CuBiSeCl2
Band gap: 1.33 eV

CsHfCuSe3
Band gap: 1.2 eV

KZrCuSe3
Band gap: 0.9 eV

As2Se3
Band gap: 2.1 eV

TiSe2
Band gap: 0.08 eV

Bi2Se3
Band gap: 0.27 eV

EuCu2SnSe4
Band gap: 1.55 eV

Na8Mn2(Ge2Se6)2
Band gap: 1.95 eV

Ba(CuSe)2
Band gap: 1.63 eV

Li2CdGeSe4
Band gap: 2.5 eV